La2Co2Se2O3 and AgAlSnSe4 have gaps of 1.4 and 1.85 eV, respectively.